K₂Hg₆S₇ is a semiconductor. Its band gap is about 1.51 eV.

The valence and conduction bands of Cs₂Hg₃S₄ are separated by around 2.81 eV.

For mercury oxide (HgO), Eg = 2.2 eV.

For Cd0.2995Hg0.7005Te, Eg = 0.23 eV.

Hg₃Te₂Br₂ has a band gap of 2.7 eV.

CsHgBr₃ is characterized by a band gap of 3.0 eV.